Na2SrSiS4 is a wide-gap material. Its band gap is about 3.87 eV.

Take the band gap of La2CuSbS5 to be around 2.06 eV.

Bi2OS2 has a band gap of 0.99 eV.

C22H22N2O2S2 is characterized by a band gap of 2.73 eV.

Cs2HgGe3S8 has a band gap of 3.27 eV.

AgIn5S8 has a 1.8 eV band gap.